Table 5. Bandgap of some solids
Material	Eg (eV)
hafnium disilicide (HfSi2)	0
hafnium trialuminide (HfAl3)	0
hafnium mononitride (HfN)	0
CsHf0.5W1.5O6	3.5
HfS1.2Se0.8	1.66
KHfCuSe3	1.3
BaHf0.331Zr0.669S3	1.88
hafnium diboride	0
HfRh	0
HfS1.6Se0.4	1.73